| Crystal | E_g (eV) |
|---|---|
| LuFeO₃ | 2.06 |
| LaFe₂As₂ | 0 |
| FeZnMo₃O₈ | 1.2 |
| iron tetraphosphide (FeP₄) | 0.32 |
| FePS | 0.25 |
| KBiFe₂O₅ | 1.6 |
| Ca₂FeClO₃ | 2.19 |
| Ni0.5Zn0.5Fe2O4 | 2.02 |
| Sr₃Fe₂Cl₂O₅ | 2.2 |
| Fe1.4Ga0.6O3 | 2.46 |